Table 7. Energy gap of some solids
Material	Eg (eV)
CeRh₃C	0
Nb₂InC	0
PuB₂C	0
C₁₆H₂₄Br₂Cl₂CuN₂	2.09
FeC₂(SN)₂	3.2
C₆H₆	8.0
Ti₃AlC₂	0
MnCN₂	3.4
Ta₂AlC	0
C₁₀H₈	5.0